Table 6. Forbidden gap of some solids
Material	E_g (eV)
Ni2P	0
NiSi	0
NiOOH	1.75
EuNi2P4	0
RbNi2Se2	0
HoNi0.92Sb	0.15